Eg(Y2InSbO7) = 2.62 eV.

Ga0.2In1.8Se3 is known to have a band gap of 1.98 eV.

Ga0.6In1.4Se3 is known to have a band gap of 2.09 eV.

In2Mo15Se19 has a band gap of 0 eV. It is a metal.

CuGa0.75In0.25Se2 possesses a band gap of approximately 1.46 eV.

What is the band gap of hexaindium heptasulfide (In6S7)? It is 0.64 eV.